{"formula": "Ta0.92V0.08C (Fm-3m, load 0.006 N)", "source": "experimental", "nanoindentation hardness [GPa]": 32}
{"formula": "HoMnO3 (P63cm, film, (0001) face)", "source": "experimental", "nanoindentation hardness [GPa]": 14}
{"formula": "CaAl2 (Fd-3m, polycrystal)", "source": "experimental", "nanoindentation hardness [GPa]": 4.9}
{"formula": "Ta1.05Mn1.95 (P63/mmc, load 0.1 N)", "source": "experimental", "nanoindentation hardness [GPa]": 8}
{"formula": "Ta0.53V0.47C (Fm-3m, load 0.006 N)", "source": "experimental", "nanoindentation hardness [GPa]": 34}
{"formula": "ZrW2 (Fd-3m, polycrystal, load 0.01 N)", "source": "experimental", "nanoindentation hardness [GPa]": 18}
{"formula": "Zr2TiAl (Fm-3m, polycrystal)", "source": "experimental", "nanoindentation hardness [GPa]": 8.5}
{"formula": "Bi2Te3 (R-3m, (0001) face, load 0.01 N)", "source": "experimental", "nanoindentation hardness [GPa]": 1.7}